It takes 1.0 eV to lift an electron across the bandgap of Na2KSb. The accepted value for the bandgap of Co(SbO3)2 is approximately 1.82 eV. Tb4GaSbS9 is a semiconductor with a bandgap of 2.44 eV. Gallium antimonide is characterized by a bandgap of about 0.7 eV. How wide is the bandgap in caesium antimony bromide (Cs3Sb2Br9)? It's 2.36 eV. Sr(ZnSb)2 is a narrow-gap material with a bandgap of 0.27 eV.